Table 3. Band gap of some solids
Material	E_g (eV)
Pb4SCl6	2.5
Hg3Te2Cl2	2.63
TlCl	3.2
Cs2AgTlCl6	1.96
Ba1.724H2.447Cl	3.1
Rb2SnCl6	4.42
C5H6ClN3O2	2.87
Cs2NaVCl6	2.64
K2SbF2Cl3	4.01
Bi12O15Cl6	2.54